Table 2. Band gap of some solids
Material	Eg (eV)
GeS0.39Se0.61	1.33
K2TiCu2S4	2.04
MnC2(SN)2	4.2
Ba3In2Cu2S2O5	1.77
Sb2S3	1.7
CdAl2S4	4.2
Na6CdS4	2.92
PtS	0.64
NiTa3S6	0
InGaS3	2.73